The band gap is 3.9 eV in Cs2SnCl6, against 1.43 eV in Cs2SnI3Br3. The band gap is 3.3 eV in CsSn2Br5, against 1.8 eV in Cs3BAs2. What is the band gap of CsHfCuSe3? It is 1.2 eV. How wide is the band gap in CsI3? It's around 1.79 eV.